How wide is the band gap in Sr3Fe2Cl2O5? It's approximately 2.2 eV. Sr2Ti0.6Mn0.4O4 possesses a band gap of approximately 1.8 eV. Eg(Sr2Sb2Se3O2) = 1.72 eV. Sr3GeOS4 is a wide-gap material. Its band gap is around 4.1 eV. Sr2CaTeO6 has a 3.75 eV band gap. Strontium hexaboride (SrB6)'s band gap is approximately 1.0 eV.